What is the bandgap of Hg3TaF6? It has none, as it is a metal.

It takes approximately 2.0 eV to lift an electron across the bandgap of mercury indium sulfide.

Hg4Na is metallic, so its bandgap is 0 eV.

For Li2HgGeSe4, the bandgap is 2.27 eV.

The bandgap of mercury thiogallate is 2.84 eV.

Tl2Hg3S4's bandgap is 2.05 eV.